Values from experiment

| formula | unit cell, measured |
|---|---|
| Gd4Si3S12 (P21/c) | 22.9 Å³ per atom |
| NaSc(CrO4)2(H2O)2 (C2/c, monoclinic kröhnkite-type chain structure F1, 293 K) | a = 14.51 Å, b = 5.56 Å, c = 10.76 Å |
| Co1.6Fe1.4Si (Fm-3m, 295 K) | a = 5.64 Å |
| Na2PH11O8 (Pmn21) | a = 7.19 Å, b = 6.45 Å, c = 9.23 Å, 9.7 Å³ per atom |
| Ce2Te7Br2O17 (P2/c, 100 K) | 17.7 Å³ per atom |
| PrRhIn2 (Cmcm, polycrystal) | b = 10.13 Å |
| Mn0.2Ni0.8ZrF6 (Fm-3m, 300 K) | a = 8 Å |
| Ti5Fe4Ni (Pm-3m) | a = 2.99 Å |
| KNdTe2 (R-3m) | c = 24.44 Å |
| SnI2 (C2/m) | c = 10.87 Å |
| Ca4Zn2Cu3P5 (P63/mmc) | a = 4.04 Å, c = 37.06 Å, 18.7 Å³ per atom |
| Ti2AlC (P63/mmc, powder) | a = 3.06 Å, c = 13.65 Å |
| Gd(GeRu)2 (I4/mmm, 300 K) | a = 4.23 Å, c = 9.88 Å |
| TiGeSb (P4/nmm, 295 K) | a = 3.7 Å, c = 8.21 Å, 18.8 Å³ per atom |
| ZnPH4NO4 (P63, 10 K) | a = 10.7 Å, c = 8.7 Å, 9.8 Å³ per atom |
| NaGaTe2 (I4/mcm) | c = 6.88 Å |